Magnesium germanium diphosphide possesses a bandgap of approximately 2.0 eV.

Boron thiophosphate has a wider bandgap (3.3 eV) than Cd3As1.32P0.68 (0.23 eV).

Scandium monophosphide (ScP) is characterized by a bandgap of about 1.1 eV.

Another example is In₃As₂P, with a bandgap of about 0.7 eV.

Yttrium monophosphide is known to have a bandgap of around 1.0 eV.

Going from Eu₃InP₃ to aluminium phosphide (AlP), the bandgap rises from 0.5 eV to 2.45 eV.

What is the bandgap of As0.41P0.59? It is about 0.19 eV.

SrFe₂P₂ has a bandgap of 0 eV. It is a metal.